Some typical values of the band gap are 1.38 eV for RuS1.96, 2.28 eV for CsBiGeS₄, 1.5 eV for copper antimony disulfide, 0 eV for Mo₆S₆Br₂, 2.06 eV for BaScCuS₃ and 1.95 eV for Li₂TeS₃.